Bi2YO4Cl exhibits a band gap of around 2.5 eV.

How wide is the band gap in ZrW2O8? It's 4.0 eV.

GdV2BiO8 possesses a band gap of 2.6 eV.

What is the band gap of Ga1.8In0.2O3? It is 4.36 eV.